The valence and conduction bands of ZrW2O8 are separated by 4.0 eV.

What is the band gap of Pb2WO5 (C2/m)? It is 3.9 eV.